Sb1.97Cr0.03Te3 and Rb2Te have band gaps of 0.17 and 3.3 eV, respectively.